Laboratory data

formula	unit cell (lab-measured)
NiH14SO11 (P212121, 25 K)	a = 6.71 Å, b = 11.8 Å, c = 11.95 Å, 8.8 Å³ per atom
HfTl4S4 (P-1, 296 K)	26.2 Å³ per atom